Mn2O3 (Ia-3, powder): Highest pressure measured, up to which Mn3+ in Mn2O3 keeps its high-spin (S = 2) local state through the change from bixbyite (Ia-3) to the Cmcm phase. X-ray emission shows no spin transition; the size of the ordered moment was not measured | measured | value 41 GPa
Te2Pd (P-3m1): Pressure above which the interatomic distances change abruptly at 300 degC, with no discontinuity in the volume | measured | value 5 GPa